Lanthanum tungsten nitride (Eg = 1.2 eV) is a semiconductor. LaS3Y is a semiconductor whose bandgap is around 2.0 eV.